Table 4. Band gap of some solids
Material	Eg (eV)
SnSe0.87S0.1I0.03	0.93
SnS1.4Se0.6	1.65
Ba3Zr2S7	1.28
BaFe2S3	0.16
Ag6PS5Cl	2.01
Ba2SnS5	2.38